The conduction band of Ba1.8H2.6I lies about 3.1 eV above its valence band.

BaRh₂P₂ has a bandgap of 0 eV. It is a metal.

BaSrZnWO₆ is a wide-gap material whose bandgap is about 3.5 eV.

Another example is Ba0.999Eu0.001ClI, with a bandgap of 6.26 eV.